The band-gap energy is 1.48 eV for Pb₉Sb₂₂S₄₂, 1.32 eV for Pb₅Sb₄S₁₁, 3.33 eV for CsBa₂GeS₄Cl, 1.7 eV for Re₆S₈Br₂, 0.64 eV for PtS, 2.65 eV for Nd₂S₃, 0 eV for CoS₂, 1.4 eV for TlS₂, 2.7 eV for BaSF and 2.12 eV for P₂Pd₃S₈.